Au₂Al is a metallic conductor, and has no band gap. Ti₃Au has no band gap: it is a metal. The valence and conduction bands of Cs₃AuP₂Se₈ are separated by 2.24 eV. What is the band gap of U₃Au₃Sn₄? It has none, as it is a metal. AlAu₄ is a metal ($E_g$ = 0 eV). With a band gap of 2.79 eV, K₂Au₄CdS₄ is a semiconductor. Gold monoselenide ($E_g$ = 0.6 eV) is a semiconductor. What is the band gap of V₃Au? It has none, as it is a metal. Gold (Au) is a metal, with no band gap. BaAu₂S₂'s band gap is around 2.49 eV.